Measurements on Ti2CuNi (Pmma) yield a unit cell of a = 4.28 Å.